The band gap of Ir₂La is 0 eV, as it is metallic. LaIn₃ is a metal (E_g = 0 eV).